Some typical values of the band gap are 3.4 eV for gallium(III) nitride, 1.47 eV for GaCuO₂ (Pna21), 3.16 eV for Li0.2Zn0.8Ge1.2Ga0.8N3, 3.5 eV for cadmium gallate (CdGa₂O₄), 1.46 eV for CuGa0.75In0.25Se2 and 3.8 eV for Sr₂GaNbO₆.